compound & method & unit cell \\
\hline
C6H4ClN (P21/c, 100 K) & experiment & 11.3 Å³ per atom \\
(NH4)2SnCl6 (Fm-3m, powder, 298 K) & experiment & a = 10.06 Å \\
SrTaO3 (Pm-3m, film, 74 nm) & experiment & a = 4.05 Å \\
SrGe2 (P-3m1) & experiment & a = 4.1 Å, c = 5.17 Å, 25.1 Å³ per atom \\
Cu5Se4Cl2O12 (P21/c, 293 K) & experiment & 14.9 Å³ per atom \\
TiN (Fm-3m, film) & experiment & a = 4.23 Å \\
SmFe4Sb12 (Im-3) & experiment & a = 9.13 Å \\
CeCrB4 (Pbam, powder) & experiment & a = 5.97 Å, b = 11.55 Å, c = 3.54 Å \\
TaRhSi (Pnma) & experiment & a = 6.37 Å, b = 3.75 Å, c = 7.3 Å \\
LaCu4 (I-4m2) & experiment & a = 8.9 Å, c = 19.21 Å, 16.9 Å³ per atom \\
Ni0.87Cu0.13 (Fm-3m, film) & experiment & a = 3.53 Å \\
Co2P2H4PbO10 (P21/m, 296 K) & experiment & 10.0 Å³ per atom \\
CaFeSO (P63mc, 293 K) & experiment & a = 3.75 Å, c = 11.35 Å, 17.3 Å³ per atom \\
VSnRh2 (Fm-3m) & experiment & a = 6.19 Å, 14.8 Å³ per atom \\
Ca3Al2Si3O12 (Ia-3d) & experiment & a = 11.85 Å, 10.4 Å³ per atom \\
NaMgPO4 (P212121, 293 K) & experiment & a = 6.83 Å, b = 8.82 Å, c = 15.24 Å, 10.9 Å³ per atom \\
In0.2Sn0.64Pd3.16 (I4/mmm) & experiment & a = 4.07 Å, c = 7.53 Å \\
Pb0.5Bi0.5Ti0.5Co0.5O3 (P4mm, tetragonal perovskite, 5 K) & experiment & a = 3.82 Å, c = 4.49 Å \\
K2PdN4O12 (P21/c) & experiment & 15.3 Å³ per atom \\
Na3SbS4 (P-421c, powder, 298 K) & experiment & a = 7.17 Å, c = 7.3 Å \\
C8H18N2O4 (C2/m, 298 K) & experiment & a = 13.17 Å, b = 7.18 Å, c = 5.8 Å \\
Mg3Si2H4O9 (P31m) & experiment & a = 5.34 Å, c = 7.26 Å, 9.9 Å³ per atom \\
C13H20Br2O5 (P1, 173 K) & experiment & 10.0 Å³ per atom \\
Y2B3C2 (Cmmm) & experiment & a = 3.4 Å, b = 13.77 Å, c = 3.63 Å, 12.2 Å³ per atom \\